The band gap is 3.83 eV for Sr₂GaSbO₆ and 9.4 eV for Al₂SiO₅.